Table 1. Forbidden gap of some solids
Material	E_g (eV)
Lu3Ga5O12	5.53
Ga2SeTe2	1.27